Experiment gives Mo0.3Ta0.7Se2 (R3m, 3-layer polytype) a unit cell of a = 3.4 Å, c = 19.15 Å.
Experiments find that Ni0.1Co0.9Al2O4 (Fd-3m, nanostructure) has a unit cell of a = 8.11 Å.